CsGeB₃O₇ (Eg = 5.76 eV) is an insulator.

What is the gap of Bi₄Cl₃IO₄? It is around 2.24 eV.